Table 2. Band gap of some solids
Material	E_g (eV)
CeYbS3	1.3
K2TiCu2S4	2.04